Band gap
- SrPt₂Bi₂: 0 eV
- strontium tantalum oxynitride (SrTaO₂N): 2.1 eV
- SrLaCuS₃: 1.86 eV
- Sr₃B₆Rh₈: 0 eV
- strontium chloride (SrCl₂): 7.5 eV
- strontium: 0 eV
- SrGa₂Te₄: 0.93 eV
- Sr₃Ti₂O₇: 3.2 eV
- Sr₂CaWO₆: 3.6 eV
- tristrontium aluminate (Sr₃Al₂O₆): 6.3 eV